Table 3. Band-gap energy of some solids
Material	$E_g$ (eV)
Cu₂BaSiSe₄	2.62
CuGaS₂	2.43
Sr₂GaO₃CuSe	1.86
Cu₂CdSnSe₄	0.94